The energy gap of lithium iodide is 6.1 eV.

What is the energy gap of Cu0.11Li0.89GaO2? It is 3.0 eV.